The valence and conduction bands of K2CsSb are separated by 1.0 eV.

PbSb2S4's band gap is approximately 1.13 eV.

The conduction band of CdGa4Sb4Te lies 0.8 eV above its valence band.

Ge38Sb8I8 is a semiconductor. Its band gap is 1.16 eV.

For Pb5Sb8S17, the band gap is 1.5 eV.

The band gap of Ce3Sb4Au3 is 0.07 eV.

For Sb2Te3, $E_g$ = 0.3 eV.

The band gap of Cu2.95SbSe4 (0.29 eV) is narrower than that of SbSeI (1.7 eV).

PdSbTe is a metallic conductor, and has no band gap.